Some typical values of the band gap are 1.0 eV for La₄FeSb₂S₁₀, 1.8 eV for ZnCe₆Si₂S₁₄, 0.89 eV for BiCuOS0.5Se0.5, 1.7 eV for Cu2ZnSn0.5Si0.5S4, 3.18 eV for lutetium sesquisulfide (Lu₂S₃), 2.9 eV for KSbP₂S₆, 3.34 eV for K₁₀Zn₄Ge₄S₁₇, 0.78 eV for iron arsenic sulfide, 2.02 eV for Ba₂As₂S₅ and 1.35 eV for Li₂NiSn₃S₈.